LaSF has a 2.8 eV gap.

Another example is RbPbCO3F, with a gap of approximately 4.1 eV.

It takes 7.0 eV to lift an electron across the gap of ZnF2.

For Sr3Ti2O5F4, Eg = 3.51 eV.

Ba2SnSe3F2 is a semiconductor with a gap of 2.49 eV.

The accepted value for the gap of TaO2F is approximately 4.1 eV.

For LaSeF (P4/nmm), Eg = 2.2 eV.

Ag2ZrF2(SeO3)2 exhibits a gap of around 3.12 eV.

How wide is the gap in MgF2? It's approximately 12.2 eV.

With a gap of approximately 5.56 eV, BaZnBO3F is an insulator.